| Material | E_g (eV) |
|---|---|
| CsCu2Br3 | 3.89 |
| copper indium telluride | 0.95 |
| BiCuSeO | 0.8 |
| CuBiSCl2 | 1.44 |
| CuFe2Ge2 | 0 |
| ScCuCa0.03O2 | 3.9 |
| K2Cu2Sn2Se6 | 1.04 |
| Cu2MgSn3S8 | 1.65 |
| copper nickel tin selenide (Cu2NiSnSe4) | 1.1 |
| BaCuSeF | 3.0 |